Table 7. Gap of some solids
Material	E_g (eV)
KAgCdS2	1.92
CeCd3P3	0.75
ZnCdSe2	2.1
CdMoTeO6	3.59